| Material | Band gap (eV) |
|---|---|
| Cs2SnCl2.35Br3.65 | 3.4 |
| Zn₂NBr | 3.28 |